The valence and conduction bands of cadmium titanate are separated by 2.8 eV.

The bandgap in Ag2CdSiS4 amounts to about 2.56 eV.

Hg0.8Cd0.2Te and Na6Cd7S10 have bandgaps of 0.17 and 2.62 eV, respectively.

CdDy2S4 exhibits a bandgap of 2.5 eV.

Cadmium(II) chloride has a 6.4 eV bandgap.